CuFeO2 has a 1.5 eV forbidden gap. Consider CdFe2O4, which has a forbidden gap of 2.3 eV. How wide is the forbidden gap in Sr2ZnGe2O7? It's 4.31 eV. With a forbidden gap of 1.44 eV, K2Fe4O7 is a semiconductor.